How wide is the bandgap in zinc diiodide? It's about 4.75 eV. Another example is potassium hexaiodoplatinate (K2PtI6), with a bandgap of 1.36 eV. C18H42Bi2I9N3 is known to have a bandgap of 2.02 eV. The conduction band of iodine lies about 1.3 eV above its valence band. For PbSbO2I, $E_g$ = 2.48 eV. Cs3Bi2I6Cl3 is a semiconductor with a bandgap of 2.07 eV.